RbTaGeS5 exhibits a forbidden gap of about 1.92 eV. RbEuAsS3 has a forbidden gap of 2.0 eV. How wide is the forbidden gap in RbBr? It's around 7.4 eV. The forbidden gap is 2.42 eV in RbEr2AsS7, against 1.43 eV in Rb2TeI6. RbV3Sb5 is a metallic conductor, and has no forbidden gap.